It takes 0.64 eV to lift an electron across the bandgap of Ga0.938In0.062As0.059Sb0.941.

The bandgap of Ga₅V₂ is 0 eV, as it is metallic.